## Mg2SiO4 (Pnma, olivine, 291 K): Raman mode at 290 cm-1
Measured results
value: 0.306 cm-1/kbar